| Crystal | Band gap (eV) |
|---|---|
| Al2(FeSi)3 | 0.18 |
| Bi3Fe | 0 |